Fe2GeS4 has a band gap of approximately 1.36 eV. Mg2Ge0.8Si0.2 exhibits a band gap of about 0.71 eV. Pr2Rh3Ge5 is a metallic conductor, and has no band gap. Ge8Sb2Te11 has a band gap of 0.58 eV.